Table 5. Band-gap energy of some solids
Material	E_g (eV)
CuCrO2	3.2
CuCd2InSe4	1.05